Experimental results

La16Al13 (P-62m) by measurement -> unit cell a = 9.17 Å, c = 11.22 Å, 28.2 Å³ per atom
Pr2Ni7P4 (Pmn21) by measurement -> unit cell a = 3.77 Å, b = 9.24 Å, c = 10.43 Å, 14.0 Å³ per atom
Li3Bi (Fm-3m, powder) by measurement -> unit cell a = 6.71 Å
EuHBr (P4/nmm, powder) by measurement -> unit cell a = 4.19 Å
ThHg2 (P63/mmc) by measurement -> unit cell a = 4.82 Å, c = 7.49 Å, 25.1 Å³ per atom
K10Th3P10S36 (C2/c, 163 K) by measurement -> unit cell 27.9 Å³ per atom
C3H3O4 (C2/c, 223 K) by measurement -> unit cell 8.6 Å³ per atom
UGa5Co (P4/mmm) by measurement -> unit cell a = 4.24 Å, c = 6.73 Å, 17.2 Å³ per atom